KAgCdS2 exhibits a gap of 1.92 eV.

AgCd2GaSe4 is known to have a gap of around 1.7 eV.

The gap of Ag4Ge is 0 eV, as it is metallic.

AgTlTe2 is a semiconductor with a gap of 0.6 eV.

Another example is Ag6HgSiSe6, with a gap of about 1.0 eV.

What is the gap of Ag2CdGeS4? It is 2.32 eV.